Take the energy gap of SnP2S6 to be 2.3 eV.

As0.72P0.28 has an energy gap of around 0.17 eV.

With an energy gap of around 0.28 eV, MnP4 (C2/c) is a narrow-gap material.

KOs2O6 is a metal, with no energy gap.